UPd2In
Band gap: 0 eV

Pd5P2
Band gap: 0 eV

PdP2
Band gap: 0.65 eV

BiPdTe
Band gap: 0 eV

LuPd3
Band gap: 0 eV

PdCrO2
Band gap: 0 eV